The band gap of La2Sn2O7 is about 4.5 eV.

Na2ZnSn2S6 is a semiconductor whose band gap is approximately 2.71 eV.

CdSnSCl2 possesses a band gap of 2.87 eV.

The conduction band of Pb0.97Sn0.03Se lies around 0.24 eV above its valence band.